Experimental results

| composition | static permittivity, experimental |
|---|---|
| MnO (Fm-3m, 295 K) | 20.7 |
| Ca3TaGa3(SiO7)2 (P321, along c, 295 K) | 21.62 |
| Se (P21/c, along b) | 6.06 |
| Al0.7Sc0.3N (P63mc, film, 10 nm, along c) | 18 |
| Ba0.29Sr0.71TiO3 (Pm-3m, film, perovskite, 300 K) | 780 |
| TbFeO3 (Pnma, orthorhombic perovskite, along a, 300 K) | 20.5 |
| BiSbTeSe2 (R-3m, in the basal plane) | 200 |
| LiGaO2 (Pna21, along c) | 8.3 |
| KNaNb2O6 (Amm2, 300 K) | 450 |
| Cs3Bi2Br9 (P-3m1) | 11.75 |
| NdGaO3 (Pnma, along b, 295 K) | 21 |
| Ni3(PO4)2 (P21/c, polycrystal) | 6.23 |
| ErMnO3 (P63cm, along c, 300 K) | 15 |
| PbTi0.525Hf0.475O3 (P4mm, 92% dense, 298 K) | 764 |
| KBrO3 (R3m, 295 K) | 7.3 |
| Li1.02ZnNbO4 (P4122) | 14.9 |